Pu2TeO2 is characterized by a bandgap of around 0.65 eV. For lanthanum orthotellurate (La2TeO6), the bandgap is 4.3 eV. Dialuminum tritelluride possesses a bandgap of 2.5 eV. YCuTe2's bandgap is 0.6 eV. BaTeO3 (P21/m)'s bandgap is around 3.7 eV. Li2HfTeO6 is known to have a bandgap of 3.98 eV. The bandgap of GaSe0.7Te0.3 is around 1.79 eV. It takes around 0.38 eV to lift an electron across the bandgap of bismuth telluride iodide. AgTe4Au is a metal, with no bandgap. How wide is the bandgap in samarium(II) telluride? It's about 0.63 eV.